Dialuminum triselenide (Al2Se3) is a wide-gap material with a band gap of approximately 3.1 eV.

CeCuAl3 has no band gap: it is a metal.

The band gap of Au5Al2 is 0 eV, as it is metallic.

The conduction band of copper aluminium disulphide lies about 3.5 eV above its valence band.

LaAl2Ge2 is metallic, so its band gap is 0 eV.

SrLiAl3N4 has a 4.7 eV band gap.

The band gap of trititanium aluminide is 0 eV, as it is metallic.

The band gap of MoAl2 is 0 eV, as it is metallic.

The band gap of silver aluminum ditelluride (AgAlTe2) is about 2.27 eV.

For copper aluminum selenide, the band gap is around 2.67 eV.